| Material | Band gap (eV) |
|---|---|
| Eu3InP3 | 0.5 |
| EuFe2As2 | 0 |
| CsEuBr3 | 2.9 |
| Eu3S4 | 1.7 |
| EuAuAs | 0 |
| Eu3In2P4 | 0.5 |